- NbS3 (P21/c): unit cell (measured) a = 6.752 Å, b = 4.974 Å, c = 18.131 Å
- Cu1.95Zn1.00Ge0.37Si0.64Se4 (Pmn21, 295 K): unit cell (measured) a = 7.847 Å, b = 6.757 Å, c = 6.469 Å
- H9C6N2Cl (P212121, 100 K): unit cell (measured) a = 5.702 Å, b = 8.533 Å, c = 14.781 Å, 9.99 Å³ per atom
- Ta3Sb (Pm-3n, powder, 295 K): unit cell (measured) a = 5.274 Å
- C6H10Br2HgN2S4 (P-1, 293 K): unit cell (measured) a = 7.623 Å, b = 8.951 Å, c = 10.914 Å
- Ti0.25Zr0.25Hf0.25Sn0.25O2 (Pbcn, alpha-PbO2 type, orthorhombic, 300 K): unit cell (measured) a = 4.836 Å, b = 5.633 Å, c = 5.136 Å
- C18H16Cl2N4O2S2 (P-1, 300 K): unit cell (measured) a = 6.01 Å, b = 8.79 Å, c = 9.26 Å
- MoP2O7 (Pa-3): unit cell (measured) a = 7.944 Å, 12.53 Å³ per atom
- WSe2 (P63/mmc): unit cell (measured) a = 3.289 Å, c = 12.988 Å
- CuH8C5BrNO2F2 (P21/m, 89 K): unit cell (measured) 10.76 Å³ per atom
- SnPHO3 (Cc, 295 K): unit cell (measured) 14.62 Å³ per atom
- C6H11O2N (P21/c, 293 K): unit cell (measured) 8.11 Å³ per atom
- Ba3Ti3B2O12 (P-62m): unit cell (measured) a = 8.738 Å, c = 3.942 Å, 13.03 Å³ per atom
- VCoSb (F-43m): unit cell (measured) a = 5.803 Å
- Cu3SbSe4 (I-42m): unit cell (measured) a = 5.654 Å
- Na3PuO4 (Fmmm, powder, 295 K): unit cell (measured) c = 13.302 Å